compound, source, unit cell
Cu7PSe6 (Pna21), lab-measured, "a = 14.318 Å, b = 7.111 Å, c = 10.102 Å, 18.37 Å³ per atom"
"YOF (R-3m, powder)", lab-measured, "a = 3.798 Å, c = 18.886 Å"
NbAs2 (C2/m), lab-measured, "a = 9.354 Å, b = 3.381 Å, c = 7.799 Å"
Ca0.8404La0.1549Pr0.0047F2.1596 (Fm-3m), lab-measured, a = 5.561 Å
"LiH3C3O3 (C2/m, 273 K)", lab-measured, 9.07 Å³ per atom
"KGaAs2O7 (P-1, 293 K)", lab-measured, 13.77 Å³ per atom
"CePdGa6 (P4/mmm, layered tetragonal)", lab-measured, "a = 4.345 Å, c = 7.917 Å"
BaHo2NiO5 (Immm), lab-measured, "a = 3.764 Å, b = 5.758 Å, c = 11.345 Å, 13.66 Å³ per atom"